Some typical values of the band gap are 0.93 eV for Cu0.75Ag0.2InTe2, 4.17 eV for CuN3, 1.5 eV for LiIn2CuSe4, 2.3 eV for C22H18NPCuI, 1.2 eV for Sm2CuO4, 1.7 eV for Eu2CuO4, 1.3 eV for CuIn5S8, 0.88 eV for Li3CuO3, 1.45 eV for RbCu2VS4 and 0.22 eV for Cu2CeSe3.